What is the band gap of MnP? It has none, as it is a metal. MnSb2Se4 is known to have a band gap of about 0.31 eV. The band gap of AuMn is 0 eV, as it is metallic. YMn2O5 is a semiconductor. Its band gap is 1.21 eV. The conduction band of Li4MgGe2S7 lies around 4.12 eV above its valence band. With a band gap of 3.2 eV, Cu2MgSiS4 is a wide-gap material. Li2MgGeO4 has a 5.47 eV band gap. For Al2Mg3, the band gap is zero. MgPtSi is metallic, so its band gap is 0 eV. For Mg2NiH4, the band gap is approximately 1.68 eV.